The valence and conduction bands of Zn0.9Ge0.9Ga0.2N2 are separated by approximately 3.05 eV. What is the band gap of GaTe0.65Se0.35? It is 1.8 eV.